Al0.28In1.72Se3
Band gap: 2.0 eV

MnAl3
Band gap: 0 eV

Li5AlSe4
Band gap: 3.65 eV

Al2O3 (sapphire)
Band gap: 9.0 eV

AlRu
Band gap: 0 eV

calcium aluminum silicon nitride
Band gap: 4.91 eV

CeFe2Al10
Band gap: 0.06 eV

aluminum monophosphide
Band gap: 2.45 eV

CeRhAl4Si2
Band gap: 0 eV

Al2Cu
Band gap: 0 eV